Trinickel tetraselenide (Ni3Se4) is a metallic conductor, and has no band gap. U6Ni has a band gap of 0 eV. It is a metal. The band gap of NiHf2 is 0 eV, as it is metallic. Nickel nitride has no band gap: it is a metal.